| Material | Band gap (eV) |
|---|---|
| Sr2CaTeO6 | 3.75 |
| Sr2Ni0.8Zn0.2TeO6 | 3.76 |